The accepted value for the forbidden gap of KCuLa2S6 is 2.4 eV.

For GeS, $E_g$ = 1.65 eV.